Laboratory data

compound	magnetic order (experimental)
CaCu3Pt4O12 (Im-3, at low temperature)	antiferromagnetic